Sr₂CoGe₂S₆O
Band gap: 2.77 eV

Sr₂NiTeO₆
Band gap: 3.71 eV

SrTi(PO₄)₂
Band gap: 3.6 eV

SrGa₂Te₄
Band gap: 0.93 eV